Ba2YGaTe5 (Eg = 1.08 eV) is a semiconductor.

YSi is a metallic conductor, and has no band gap.

Y3Os8B6 is a metallic conductor, and has no band gap.

For Y0.667Cu3Ti4O12, Eg = 1.8 eV.

Rh3Y7 is metallic, so its band gap is 0 eV.

The band gap of Cs2LiYBr6 is 5.7 eV.